FeC₂(SN)₂
Forbidden gap: 3.2 eV

CuNbN₂
Forbidden gap: 1.3 eV

CoC₂(SN)₂
Forbidden gap: 3.2 eV

CH₆BF₄N₃
Forbidden gap: 6.42 eV

Ca₅Sb₂(NH)₂
Forbidden gap: 1.88 eV

C₁₀H₄N₄S₄
Forbidden gap: 2.61 eV

TaN
Forbidden gap: 0 eV

MnSiN₂
Forbidden gap: 3.5 eV

Ni(CN)₂
Forbidden gap: 2.0 eV

GaN
Forbidden gap: 3.4 eV